Band-gap energy
- NbSn2: 0 eV
- SrHgSnS4: 2.72 eV
- tin monoxide (SnO): 0.7 eV
- K3Rb3Zn4Sn3Se13: 2.6 eV
- ErPd2Sn: 0 eV
- copper manganese tin selenide: 0.88 eV
- SnS1.2Se0.8: 1.71 eV
- GeSnS3: 2.23 eV
- Li2SnTeO6: 4.0 eV
- SnCu5: 0 eV